Table 4. Band-gap energy of some solids
Material	Eg (eV)
PuS	0.24
ZrSnS₃	1.16
Ba₂Sb₂O₂S₃	2.78
Rb₂Sn₂S₈	2.16
PbS	0.41
CsLaGeS₄	3.6